GdMnO3 (Pnma, orthorhombic perovskite (GdFeO3-type), 10 K) | experimental | magnetic order antiferromagnetic
NaFeF3 (Pnma, in a weakly canted G-type pattern, at 2 K, by neutron diffraction, on a powder) | experimental | magnetic order antiferromagnetic
Eu2SiN3 (Cmce, at 1.8 K, by magnetisation measurements) | experimental | magnetic order ferromagnetic
CaMn2O4 (Pbcm) | experimental | magnetic order antiferromagnetic
Sr2LiCoN2 (P42/mnm) | experimental | magnetic order ferromagnetic
CaFeClO2 (C2/m, by magnetometry, on single crystals) | experimental | magnetic order antiferromagnetic
La2NiO4 (P42/ncm, at 6 and 10 K, by inelastic neutron scattering, on a single crystal) | experimental | magnetic order antiferromagnetic
EuMn2P2 (P-3m1, trigonal CaAl2Si2-type) | experimental | magnetic order antiferromagnetic
LaNi2P2 (I4/mmm, down to 1.8 K, from the magnetic susceptibility, on a polycrystal) | experimental | magnetic order none
AgErSi (P-62m, by neutron diffraction, on a polycrystal, at low temperature) | experimental | magnetic order antiferromagnetic
GdO3V (Pnma, of the V moments, at 1.8 K, by magnetometry, on a single crystal, for V) | experimental | magnetic order antiferromagnetic
YbGaGe (P63/mmc, diamagnetic, with divalent ytterbium, by magnetic susceptibility) | experimental | magnetic order none
Gd3CoNi (C2/m, of the Gd moments, at 5 K, by magnetisation measurements, on a polycrystal, for Gd) | experimental | magnetic order ferromagnetic
Ge5Ir3Tb2 (Ibam, down to 1.8 K, by magnetic susceptibility, on a polycrystal) | experimental | magnetic order antiferromagnetic
ZnFe2O4 (F-43m, cubic spinel, breathing pyrochlore, 6 K) | experimental | magnetic order antiferromagnetic
CrSe (P63/mmc, in a noncollinear, umbrella-like pattern, by neutron diffraction) | experimental | magnetic order antiferromagnetic
Dy2Pd2Pb (P4/mbm) | experimental | magnetic order antiferromagnetic
LaNi5 (P6/mmm, from the magnetic susceptibility) | experimental | magnetic order none
CoSi2Y (Cmcm, a Pauli paramagnet) | experimental | magnetic order none
KFeS2 (C2/c, with antiparallel neighbours along the iron chains, by neutron diffraction) | experimental | magnetic order antiferromagnetic
LiCrGe2O6 (P21/c, at low temperature) | experimental | magnetic order antiferromagnetic
Dy3Cu4Sn4 (Immm, by neutron diffraction, on a powder) | experimental | magnetic order antiferromagnetic
YbCoC2 (Amm2, powder, orthorhombic CeNiC2-type, 1.3 K) | experimental | magnetic order antiferromagnetic
NaRuO2 (R-3m, down to 0.05 K, by neutron diffraction, on a powder) | experimental | magnetic order none